Cesium bromide exhibits a band gap of 7.3 eV.

The valence and conduction bands of Cs3Bi0.8Sb1.2Br9 are separated by about 2.45 eV.